The conduction band of CsTaWO6 lies 3.5 eV above its valence band.

CsSn2Br5 is known to have a band gap of around 3.3 eV.